Table 6. Bandgap of some solids
Material	E_g (eV)
hexaindium heptasulfide (In6S7)	0.64
CsIn0.33W1.67O6	3.5
Al0.9In1.1Se3	2.3
Al0.25Ga0.25In0.5P	2.25
sodium indate (NaInO2)	3.9
Zn3In2S6	2.81
CuIn5Te8	0.94
CeIn3	0
PuPt2In7	0
Bi2InTaO7	2.81